The band gap in BaMn₂Sb₂ amounts to 0.41 eV. The band gap of Ag₂MnSnS₄ (2.0 eV) is narrower than that of magnesium molybdate (MgMoO₄) (4.97 eV). What is the band gap of Ca₅Mg₄(VO₄)₆? It is about 2.59 eV.